Experimental results

composition, source, value [% (vacancies per 100 atoms)]
"NbCr2 (Fd-3m, polycrystal): Concentration of vacancies (Cr and Nb sites together) in stoichiometric NbCr2 after 7 days at 1000 C and a water quench; zero within the accuracy of about 0.08%", experimental, 0.07